Band gap
- ZrSnS3: 1.16 eV
- ZrNi2Sn: 0 eV
- HgSn: 0 eV
- SnI2: 2.4 eV